For PtTi3, the bandgap is zero. GePt has a bandgap of 0 eV. It is a metal. For (NH4)2PtI6, the bandgap is approximately 1.36 eV. What is the bandgap of CaPt3P? It has none, as it is a metal. PtSn4 has no bandgap: it is a metal. What is the bandgap of CePtIn? It has none, as it is a metal. For SrPt3P, the bandgap is zero. CaPtIn2 is a metal ($E_g$ = 0 eV). NpPt3 has a bandgap of 0 eV. It is a metal. The bandgap of CePt3B is 0 eV, as it is metallic.